Table 8. Band gap of some solids
Material	$E_g$ (eV)
ZnV₂O₆	2.09
Al₂₃O₂₇N₅	6.2
La₂Ti₂O₇	3.8
Zn0.24Ga0.76N0.76O0.24	2.78
BiSbYO₄Cl	2.35
Al₂SiO₅	9.4